Energy gap
- rubidium bromide: 7.4 eV
- Rb2SnBr3Cl3: 3.14 eV